How wide is the forbidden gap in K₂ZnS₂? It's 3.9 eV.

The forbidden gap is 3.08 eV in PbGa₄S₇, against 1.42 eV in GeS0.63Se0.37.

Consider SnS₂, which has a forbidden gap of approximately 2.2 eV.

The conduction band of NaSn0.5Fe0.5S2 lies 1.5 eV above its valence band.

The forbidden gap of Cu₂MgSn₃S₈ is 1.65 eV.

Rb₆Ta₄S₂₅'s forbidden gap is 2.35 eV.

Cu0.88Ga0.815Ge0.17S2 is known to have a forbidden gap of 2.15 eV.

It takes about 1.38 eV to lift an electron across the forbidden gap of RuS1.96.

AgTlS₂'s forbidden gap is 1.1 eV.